Some typical values of the band gap are 0 eV for Co4La3Sn13, 1.29 eV for Cs2SnI5.28Br0.72, 3.25 eV for Na4SnS4, 1.08 eV for SnS, 0 eV for USnAu and 4.9 eV for Gd2Sn2O7.